For Cu2MgSn3S8, Eg = 1.65 eV. Nb2SnO6 is a semiconductor. Its band gap is around 2.3 eV. KBa2SnS4Cl's band gap is 2.3 eV. Cs2SnCl5.77Br0.23 exhibits a band gap of 4.63 eV.